The valence and conduction bands of Ag1.5Cu1.5PS4 are separated by 2.37 eV. The accepted value for the bandgap of TlBiP2Se6 is 1.23 eV. CeCd3P3 possesses a bandgap of 0.75 eV. The accepted value for the bandgap of GaAs0.4P0.6 is 2.1 eV. Consider LiNiPO4, which has a bandgap of around 5.1 eV. FeP4 is a narrow-gap material with a bandgap of approximately 0.32 eV. The bandgap is 8.3 eV in Ca2P2O7, against 1.98 eV in Ca2CdP2. What is the bandgap of Nb3P? It has none, as it is a metal. In(PO3)3 is an insulator with a bandgap of about 5.6 eV.